Consider Pb₅(VO₄)₃Cl, which has a bandgap of about 2.99 eV. BaZr0.5Sn0.5O3 is a wide-gap material. Its bandgap is about 4.2 eV. It takes 2.67 eV to lift an electron across the bandgap of PbFe0.5Nb0.5O3. The accepted value for the bandgap of ErV₂BiO₈ is approximately 2.63 eV.